The bandgap in LaZnAsO amounts to approximately 1.5 eV.

CdSiAs2 possesses a bandgap of approximately 1.55 eV.

What is the bandgap of MnAs? It has none, as it is a metal.

GeAs2 possesses a bandgap of 1.06 eV.

As2Se3 is a semiconductor whose bandgap is 2.1 eV.

For CaNi2As2, the bandgap is zero.